The band gap of Ge₂SeS is around 1.28 eV.

LaRhGe₃ has a band gap of 0 eV. It is a metal.

Nb₅Ge₃ is a metal, with no band gap.

With a band gap of 2.32 eV, Ag₂CdGeS₄ is a semiconductor.